The band gap of CsTaGeS₅ is approximately 1.99 eV.

NiGa₂S₄ is a semiconductor. Its band gap is around 1.5 eV.